HgI
Energy gap: 2.37 eV

Ag₆HgSiSe₆
Energy gap: 1.0 eV

Hg₃Te₂I₂
Energy gap: 1.93 eV

Hg₃Te₂UCl₆
Energy gap: 2.6 eV

HgIn₂Te₄
Energy gap: 0.86 eV

K₂Hg₃Sn₂S₈
Energy gap: 2.4 eV

Hg₃TaF₆
Energy gap: 0 eV

Cs₂HgSe₂(H₂O)₂
Energy gap: 2.4 eV

Hg₃S₂I₂
Energy gap: 2.25 eV

MnHg
Energy gap: 0 eV